Some typical values of the band-gap energy are 0 eV for La0.75Y0.25, 3.26 eV for Pb0.67La0.22TiO3, 0 eV for LaSb2 and 1.26 eV for La2PbSe4.